InPd has no band gap: it is a metal.

TaPdTe5 is metallic, so its band gap is 0 eV.

The band gap in dipotassium tetrabromopalladate (K2PdBr4) amounts to around 1.82 eV.

UPdIn is a metallic conductor, and has no band gap.

What is the band gap of SrPdGe3? It has none, as it is a metal.

What is the band gap of Ce2PdIn8? It has none, as it is a metal.